La4Sb3 has no band gap: it is a metal.

Eg(AgSbO3 (ilmenite)) = 2.4 eV.

U3Sb4Co3 is a metal (Eg = 0 eV).

Consider antimony tetroxide (SbO2), which has a band gap of 3.26 eV.